Band gap
- strontium orthovanadate (Sr3V2O8): 3.75 eV
- strontium bismuth niobate (SrBi2Nb2O9): 3.43 eV